Tl2Sn(AsSe3)2's bandgap is 1.08 eV. For Na2ZnSn2S6, Eg = 2.71 eV. CoSn has a bandgap of 0 eV. It is a metal. Na2ZnSnS4 has a bandgap of around 3.1 eV. TlSn2I5 is a semiconductor with a bandgap of around 2.14 eV. Another example is Tl2Sn2S5, with a bandgap of 1.17 eV.